Reported measurements

| composition | value [nm per at.% Si], measured |
|---|---|
| SiMo3 (Pm-3n): Slope of the cubic lattice parameter of Si-deficient (Mo-rich) A15 Mo3Si against Si content, between 23.5 and 24 at.% Si: -0.0007 nm per at.% Si. Negative means the cell shrinks as Si content rises, so it expands by 0.0007 nm for each at.% of Si replaced by excess Mo. Ascribed to the larger Mo atoms taking the place of Si (Mo-on-Si antisites); the defect type is inferred, not observed directly | -0.0007 |